Experimental results

composition	value (experimental) [Mbar]
Fe (Im-3m, 1428 K): Tetragonal shear constant C' = (C11 - C12)/2 of iron after the change from bcc to fcc (gamma), at 1428 K and ambient pressure; the value for the fcc phase itself, not a difference	0.16